For NiOOH, E_g = 1.75 eV. For YH3, E_g = 2.45 eV. For C6H6, the band gap is approximately 8.0 eV. Ba1.8H2.6I is known to have a band gap of 3.1 eV.